How wide is the bandgap in vanadyl molybdate (VMoO5)? It's around 1.6 eV. V3Al is a metal, with no bandgap. Vanadium has a bandgap of 0 eV. It is a metal. Zirconium pyrovanadate (ZrV2O7) ($E_g$ = 2.05 eV) is a semiconductor.